Measured properties

formula & method & linear thermal expansion coefficient [10⁻⁶/K] \\
\hline
FeAsS (P21/c, along a, 300 to 673 K) & experiment & 12 \\
CuS (P63/mmc, powder, in the basal plane, 300 to 700 K) & experiment & 12 \\